YNbO4 is a wide-gap material. Its band gap is about 4.4 eV.

Hg3NbF6 is metallic, so its band gap is 0 eV.

The band gap of Nb3Sn2 is 0 eV, as it is metallic.

NbN0.8 is a metal (Eg = 0 eV).

Eg(GaNb4S8) = 0.13 eV.

NbN has a band gap of 0 eV. It is a metal.